- KZnF3 (Pm-3m, 10 K): Photon energy of the zero-phonon emission line (6s6p 3Γ1u to 6s2 ground state) of isolated Tl+ ions replacing K+ in KZnF3, at 10 K, with 0.5 wt% Tl in the growth charge; a transition within the Tl+ centre, not the host's band gap: value (measured) 5.723 eV
- Cs2TeCl6 (Fm-3m, powder): Indirect optical (Tauc) gap at a pressure of 16.8 GPa, down from 2.57 eV at 0.4 GPa: value (measured) 2.34 eV
- InAs (F-43m): Arrhenius activation energy for the diffusion of Zn dopant into n-type InAs between 600 and 900 °C (positive = diffusion gets faster on heating); an effective value, probably mixing substitutional and interstitial paths: value (measured) 0.93 eV
- In3S4 (Fd-3m, film, 60 nm): Onset photon energy of the sub-gap absorption due to V levels in spinel In2S3 (In-deficient In3S4; host gap about 2.1 eV) with 3.0 at.% V of all atoms, from the relative difference against a Nb-doped reference film; which band edge takes part is not established: value (measured) 1.43 eV
- ZnO (P63mc): Approximate threshold photon energy to excite an electron from the singly negative zinc vacancy to the conduction band, leaving the neutral vacancy (optical (0/-) level, measured down from the conduction band): value (measured) 2.5 eV
- GaP (F-43m, film): Bowing parameter b of the direct (zone-centre) gap of GaP1-xAsx at room temperature, fitted to samples with As fractions x of 0.61 to 0.93 and the two end compounds; positive b means the gap lies b*x*(1-x) below the straight line between GaP and GaAs: value (measured) 0.23 eV
- GaSe (P63mc, nanostructure, 8 layers): Depth below the conduction band minimum of the donor level assigned to Si on a Ga site, in an 8-layer GaSe flake with about 1e20 Si per cm3 (approximate average over three capacitance techniques; positive means inside the gap): value (measured) 0.25 eV
- InSe (R3m): Depth below the conduction band edge of the shallower of two donor levels in Ge-doped n-type InSe, associated with the 1.25 eV donor-acceptor emission band at 77 K (approximate): value (measured) 0.06 eV
- CdO (Fm-3m, powder): Effective ionisation energy of the neutral shallow-donor state of muonium (the light-isotope analogue of an isolated interstitial H atom) in CdO, which dissociates between 50 and 150 K; positive means energy needed to release the electron: value (measured) 0.1 eV
- GaSe (P-6m2): Ionisation energy of the shallow acceptor level attributed to Cu atoms in GaSe grown with 0.1 at.% Cu in the melt, measured upward from the valence band top: value (measured) 0.038 eV
- AlFe (Pm-3m): Migration enthalpy (barrier to motion, not formation energy) of thermal vacancies, mainly on the Fe sublattice, in Fe-rich B2 FeAl (Fe61Al39) at 693-773 K, +/- 0.3 eV; the higher of two equilibration processes fitted, the other having 0.7 eV: value (measured) 1.2 eV
- Al2O3 (R-3c): Peak photon energy of the optical absorption band inside the gap of corundum tentatively ascribed, from annealing kinetics alone, to the neutral oxygen interstitial, at room temperature: value (measured) 6.5 eV